The conduction band of Ag₂Ta₄O₁₁ lies 3.9 eV above its valence band.

Al₂Ag₂Bi₂S₃Cl₈ is characterized by a bandgap of 2.2 eV.

AgTe ($E_g$ = 0.73 eV) is a semiconductor.

The conduction band of Ag₂BaSnSe₄ lies 1.42 eV above its valence band.

AgBi₂ is a metal, with no bandgap.

Cs₂TiAg₂S₄'s bandgap is 2.44 eV.